Table 9. Forbidden gap of some solids
Material	Eg (eV)
BaNb2O6	3.77
Ag2BaSnS4	1.88
Ba2ThS6	2.46
BaHf0.331Zr0.669S3	1.88